| Crystal | Band gap (eV) |
|---|---|
| SiAs | 1.45 |
| CeIrSi3 | 0 |
| Cu2SrSiS4 | 3.04 |
| Mg2Ge0.6Si0.4 | 0.75 |
| VSi2 | 0 |
| Ag2ZnSiS4 | 3.28 |